YbRh2Si2 is metallic, so its gap is 0 eV. Take the gap of Yb(MnSb)2 to be 0.4 eV. ZnYb2S4 exhibits a gap of 2.5 eV. NaYbSe2 is a semiconductor with a gap of 1.9 eV. The gap of Fe2Ge2Yb is 0 eV, as it is metallic. The gap of YbCuAl is 0 eV, as it is metallic. For YbC6, the gap is zero. CsYbZnS3's gap is 2.61 eV. The gap in YbVO4 amounts to 3.79 eV. What is the gap of YbAgCu4? It has none, as it is a metal.